Pb2TiOF(SeO3)2Cl exhibits an energy gap of 3.34 eV. Eg(diniobium pentoxide) = 3.4 eV. Take the energy gap of Na3BiO4 to be 2.61 eV. Ca2Ge7O16 possesses an energy gap of approximately 5.5 eV. Ce2TeO2 and barium molybdate (BaMoO4) have energy gaps of 2.1 and 4.43 eV, respectively. CuRhO2's energy gap is 1.9 eV. FeAgO2 exhibits an energy gap of around 1.82 eV. SrGe2O3S2 exhibits an energy gap of 3.73 eV. BaV2SeO8 is known to have an energy gap of 2.13 eV.